Measurements on CaNdGa3O7 (P-421m, along c, 295 K) yield a static permittivity of 11. Measurements on Ca3TaGa1.5Al1.5Si2O14 (P321, in the basal plane, 296 K) yield a static permittivity of 14. By experiment, one obtains for CaMg(SiO3)2 (C2/c, along a) a static permittivity of 9.7. By experiment, one obtains for BaTi4O9 (Pmmn, polycrystal) a static permittivity of 37. By experiment, one obtains for MnS (Fm-3m, powder) a static permittivity of 20. By experiment, one obtains for Al0.99Fe0.01HO2 (Pnma, along c) a static permittivity of 8.3. Measurements on AgBi(MoO4)2 (I41/a) yield a static permittivity of 30. Measurements on NaBiMoWO8 (I41/a) yield a static permittivity of 29.